Task: give the experimental result for TaPtSi (Pnma, powder).
Answer: unit cell a = 6.406 Å, b = 3.805 Å, c = 7.38 Å

Task: give the experimental result for Ca3NbGa3(SiO7)2 (P321).
Answer: unit cell a = 8.095 Å, c = 4.982 Å

Task: give the experimental result for NaSc(GeO3)2 (C2/c).
Answer: unit cell a = 10.168 Å, b = 9.158 Å, c = 5.567 Å

Task: give the experimental result for Zr2VAl3 (P63/mmc, 295 K).
Answer: unit cell a = 5.316 Å, c = 8.674 Å

Q: What unit cell has been measured for Ca3GeO (Pm-3m)?
A: a = 4.728 Å, 21.14 Å³ per atom.

Q: What unit cell has been measured for YNbO4 (C2/c)?
A: 12.22 Å³ per atom.

Q: What unit cell has been measured for Ni3FeN (Pm-3m, 20 nm)?
A: a = 3.749 Å.

Q: What unit cell has been measured for MgAl8O13 (Fd-3m)?
A: a = 7.971 Å.

Q: What unit cell has been measured for ScFe6Ge6 (P6/mmm)?
A: a = 5.051 Å, c = 8.04 Å, 13.66 Å³ per atom.

Q: What unit cell has been measured for CuH9C6SN5O5 (P21/c, 213 K)?
A: 9.35 Å³ per atom.

Task: give the experimental result for Li9N0.883S3.117 (Pm-3m, 293 K).
Answer: unit cell a = 5.516 Å

Q: What unit cell has been measured for LaIrGe3 (I4mm, 300 K)?
A: a = 4.434 Å.

Task: give the experimental result for Zn3H16C3Se4N2O14 (P21/m, 293 K).
Answer: unit cell 10.97 Å³ per atom

Q: What unit cell has been measured for Li0.50Ag0.50GaSe2 (I-42d)?
A: a = 5.927 Å, c = 10.789 Å.

Q: What unit cell has been measured for SrPd2Bi2 (P21/m)?
A: c = 10.679 Å.

Task: give the experimental result for Sn(CO2)2 (C2/c, powder).
Answer: unit cell a = 10.35 Å, b = 5.49 Å, c = 8.21 Å